| Material | E_g (eV) |
|---|---|
| YBa2Cu3O6 | 1.7 |
| Cu6GeWSe8 | 1.59 |
| Cu3SbSe3 | 0.95 |
| Cu0.665Ga0.635Ge0.36S2 | 2.28 |